GeAs has a 0.8 eV band gap.

The band gap of Zn3As2 is about 0.93 eV.

V3As has a band gap of 0 eV. It is a metal.

The accepted value for the band gap of K7NbAs4 is 1.8 eV.